Table 4. Gap of some solids
Material	Eg (eV)
CeAlPd	0
LaPd2Si2	0